| formula | bulk modulus [GPa], experimental |
|---|---|
| Zn0.97Al0.03O (P63mc, doped, wurtzite (B4), 300 K) | 146 |
| Mg0.96Fe2.04O4 (Fd-3m, inverse spinel, 300 K) | 178 |
| HfC0.967 (Fm-3m, 296 K) | 243 |
| Ho2Ti2O7 (Fd-3m) | 194 |
| EuMnO3 (Pnma, powder, orthorhombic perovskite, 300 K) | 170 |
| ZrO2 (P21/c) | 187 |
| Mn3Al2(SiO4)3 (Ia-3d) | 178 |
| ZnO (P63mc, wurtzite (B4)) | 144 |
| SiO2 (P42/mnm, polycrystal) | 294 |
| In2O3 (Pbca, powder) | 189 |
| Bi2Te3 (R-3m, at room temperature) | 37 |
| CaSiO3 (C2/c) | 81 |